Consider As, which has a band gap of around 0.3 eV.

Mn2As4H32S16N8 has a wider band gap (2.31 eV) than Pb2As2S5 (1.64 eV).

In0.99Ga0.01As exhibits a band gap of 0.41 eV.

How wide is the band gap in GaP0.2As0.8? It's approximately 1.65 eV.

CdGeAs2 is a semiconductor. Its band gap is 0.53 eV.

With a band gap of 0.57 eV, In3GaAs4 is a semiconductor.

The band gap of UAsTe is 0 eV, as it is metallic.

For UAs2, the band gap is zero.

GaAs0.6P0.4 is known to have a band gap of 1.91 eV.